How wide is the forbidden gap in Ca2CuO2Cl2? It's around 2.04 eV.

It takes 3.85 eV to lift an electron across the forbidden gap of CaSe.

The forbidden gap of CaNi3 is 0 eV, as it is metallic.

CaPd2Bi2 has a forbidden gap of 0 eV. It is a metal.

CaS is a wide-gap material. Its forbidden gap is 4.4 eV.

CaTl3 is metallic, so its forbidden gap is 0 eV.